The band gap is 1.2 eV for copper cadmium germanium selenide (Cu2CdGeSe4), 0.25 eV for BaFe2Se3, 0.32 eV for PbBi2Se4, 0.84 eV for CdTl2Se4, 2.61 eV for Zn0.92Cd0.08Se and 2.42 eV for AgAlP2Se6.